For LiVO3, the bandgap is about 3.1 eV.

With a bandgap of approximately 3.26 eV, Zn0.95Mg0.05O is a wide-gap material.

MnCr2O4's bandgap is approximately 2.5 eV.

CoCr2O4 is a semiconductor with a bandgap of 2.5 eV.